Measured properties

compound & method & value [Al fraction y of the Ti sites] \\
\hline
Gd2Ti2O7 (Fd-3m): Approximate solubility limit of Al on the Ti site, as y in Gd2(Ti1-yAly)2O7: up to this level Al raises the oxygen-ion conductivity and lowers its activation energy; at higher levels the solubility limit is exceeded (confirmed by X-ray lattice parameters) and the conductivity drops sharply & experiment & 0.01 \\